Values from experiment

composition	value (measured) [muB per Mn atom]
La(MnGe)2 (I4/mmm, 4.2 K): Saturation magnetisation per Mn atom (net ferromagnetic component only, 4.2 K, 1.5 T) of LaMn1.3Fe0.7Ge2, with 35% of the Mn replaced by Fe, down from 1.45 muB without Fe	0.62
La(MnGe)2 (I4/mmm, 4.2 K): Saturation magnetisation per Mn atom (net ferromagnetic component only, 4.2 K, 1.5 T) of Fe-free LaMn2Ge2, the x = 0 end of the LaMn2-xFexGe2 series, along which it falls continuously with Fe content	1.45